Measured properties

As measured, Sr3Sc2Cu2S2O5 (I4/mmm, at an unstated temperature) is found to have an optical gap of 3.1 eV.

As measured, ZnO0.99F0.01 (P63mc, film, transmittance) is found to have an optical gap of 3.32 eV.

ZnO (P63mc, nanostructure, UV-Vis) was studied experimentally, and its optical gap equals 3.32 eV.

As measured, Y2O3 (Ia-3, film, optical transmission and reflection) is found to have an optical gap of 5.9 eV.

As measured, W0.997Nb0.003S2 (P63/mmc, doped, 1 layer, monolayer 1H, photoluminescence) is found to have an optical gap of 1.94 eV.

WSeS (P63/mmc, 1 layer, micro-photoluminescence peak) was studied experimentally, and its optical gap equals 1.77 eV.

As measured, Cs2AgBr2I (Pnma, powder, UV-vis spectrum) is found to have an optical gap of 3.53 eV.

As measured, P (Cmce, few layer, 5 layers, black phosphorus, 5 layers, photoluminescence, 300 K) is found to have an optical gap of 0.69 eV.

LiNbO3 (R3c, UV absorption edge at an absorption coefficient of 20 cm-1) was studied experimentally, and its optical gap equals 3.91 eV.

Mg0.93Zn2.022Ga0.048O3 (P63mc, film, optical transmission) was studied experimentally, and its optical gap equals 3.76 eV.

As measured, Cs3Bi2Br9 (P-3m1, at the exciton peak, at room temperature, by spectroscopic ellipsometry, on a single crystal) is found to have an optical gap of 2.84 eV.

As measured, Na2Ca2(CO3)3 (Amm2, powder, UV cutoff edge in diffuse reflectance) is found to have an optical gap of 6.05 eV.

WS1.3Te0.7 (R3m, nanostructure, 1 layer, photoluminescence, 295 K) was studied experimentally, and its optical gap equals 1.75 eV.

Yb2O3 (Ia-3, at an unstated temperature, by optical measurements) was studied experimentally, and its optical gap equals 4.9 eV.

As measured, Sr2CaWO6 (P21/c, at room temperature, from the onset of optical absorption) is found to have an optical gap of 3.6 eV.

As measured, LiNbO3 (R3c, optical absorption) is found to have an optical gap of 3.83 eV.